Some typical values of the gap are 0.2 eV for Ge(BiTe2)2, 2.32 eV for Zn0.88Mn0.12Te, 0.47 eV for NaSbTe2, 0.4 eV for Hg2GeTe4, 0.07 eV for ZrTe5, 0.2 eV for PbBi2Te4, 0.58 eV for Ge8Sb2Te11, 0.2 eV for Bi0.3Sb1.7Te3, 2.26 eV for ZnTe and 2.51 eV for K6CdTe4.